The valence and conduction bands of ScCuCa0.03O2 are separated by approximately 3.9 eV. How wide is the band gap in CaLa2S4? It's 2.7 eV. Ca2SnO4 is known to have a band gap of around 5.05 eV. Going from Ca2FeOsO6 to CaTaO2N, the band gap rises from 1.2 eV to 2.4 eV. Ca3PbN is a metallic conductor, and has no band gap.